| Crystal | Bandgap (eV) |
|---|---|
| C₂₄H₂₆N₂O₂S₂ | 2.74 |
| ZnGeGaN₃ | 3.03 |
| Mg₃N₂ | 2.8 |
| Na₂FeH₄C₅(N₂O)₃ | 2.45 |